CaCsFe4As4 is a metal (Eg = 0 eV). Calcium hexaboride has a wider bandgap (1.0 eV) than Ca(ZnSb)2 (0.26 eV). Dicalcium plumbide (Ca2Pb) has a 0.46 eV bandgap.